Band gap
- Pb0.6Ge0.4Se: 0.4 eV
- As2Se3: 2.1 eV
- Tl4GeSe4: 1.6 eV
- TlGaSn2Se6: 1.86 eV